Values from experiment

- SmFe10Mo2 (I4/mmm): unit cell (measured) a = 8.569 Å, c = 4.792 Å
- AsSe (P21/c): unit cell (measured) 26.65 Å³ per atom
- NdCuSe2 (P21/c, 153 K): unit cell (measured) a = 6.715 Å, b = 7.445 Å, c = 7.119 Å
- YbBr2 (Pbca, powder): unit cell (measured) a = 7.087 Å
- NaCaZn2F7 (Fd-3m, 300 K): unit cell (measured) a = 10.377 Å
- K2PdO2 (Immm): unit cell (measured) a = 8.523 Å, b = 6.089 Å, c = 3.119 Å
- TbBi2IO4 (P4/mmm): unit cell (measured) a = 3.913 Å, c = 9.573 Å, 18.33 Å³ per atom
- Al9Rh2 (P21/c): unit cell (measured) 16.11 Å³ per atom
- Na3ReO5 (P31): unit cell (measured) a = 5.544 Å, c = 13.579 Å, 13.39 Å³ per atom
- HgI2 (Cmc21): unit cell (measured) a = 4.734 Å, b = 7.408 Å, c = 13.943 Å, 40.75 Å³ per atom
- HfPd2Sn (Fm-3m, powder, cubic MnCu2Al-type full Heusler, 300 K): unit cell (measured) a = 6.527 Å
- Li3BN2 (I41/amd, powder): unit cell (measured) a = 6.6 Å, c = 10.35 Å
- MgAsH15O11 (C2/c): unit cell (measured) 8.84 Å³ per atom
- Ni2.95Ag0.05Ge (Pm-3m): unit cell (measured) a = 3.579 Å
- SrCO3 (Pnma): unit cell (measured) a = 6.02 Å, b = 5.093 Å, c = 8.376 Å, 12.84 Å³ per atom
- CaMg3C4O12 (R32): unit cell (measured) a = 9.503 Å, c = 7.821 Å, 10.19 Å³ per atom
- TiAl2 (Cmmm): unit cell (measured) a = 3.959 Å, b = 12.094 Å
- NaSbS2 (C2/c, film): unit cell (measured) a = 8.245 Å, b = 8.283 Å, c = 6.845 Å
- CaH4SO6 (C2/c): unit cell (measured) 10.32 Å³ per atom
- C5H5N (P-1, 293 K): unit cell (measured) 9.86 Å³ per atom
- DyBi2BrO4 (P4/mmm, powder): unit cell (measured) a = 3.875 Å, c = 9.15 Å
- PrInCu2 (Fm-3m): unit cell (measured) a = 6.771 Å, 19.40 Å³ per atom
- Sr4Ti3O10 (I4/mmm, film, 300 nm): unit cell (measured) c = 28.16 Å
- KFe(SO4)2 (C2/m, powder): unit cell (measured) a = 8.152 Å, b = 5.151 Å, c = 7.875 Å
- MoWS4 (P63/mmc): unit cell (measured) c = 12.305 Å
- CoP2H14C3N2O8 (P212121, 150 K): unit cell (measured) a = 5.21 Å, b = 12.693 Å, c = 15.518 Å, 8.55 Å³ per atom
- LiGaS2 (Pna21, powder): unit cell (measured) a = 6.516 Å, b = 7.864 Å, c = 6.221 Å
- BaY2CuO5 (Pnma): unit cell (measured) a = 12.179 Å, b = 5.659 Å, c = 7.133 Å, 13.66 Å³ per atom
- LaFePO (P4/nmm, powder, 10 K): unit cell (measured) a = 3.957 Å, c = 8.497 Å
- Mn0.02MoSe2 (P63/mmc, doped, 2H): unit cell (measured) c = 12.94 Å
- YMgAg (P-62m): unit cell (measured) a = 7.661 Å, c = 4.138 Å, 23.37 Å³ per atom
- EuGd2BeO5 (P21/c): unit cell (measured) 12.01 Å³ per atom